CeRu2Si2 has no band gap: it is a metal. CeC2 is a metal (E_g = 0 eV). Ce3Sn7 is a metal, with no band gap. The conduction band of CsCe2CuSe4 lies approximately 1.55 eV above its valence band. Ce(AgGe)2 is a metallic conductor, and has no band gap. CeCo3B2 is a metal (E_g = 0 eV).